PrOs₄Sb₁₂
Bandgap: 0 eV

PrMnO₃
Bandgap: 1.0 eV

praseodymium chromite (PrCrO₃)
Bandgap: 3.2 eV

praseodymium scandate (PrScO₃)
Bandgap: 4.74 eV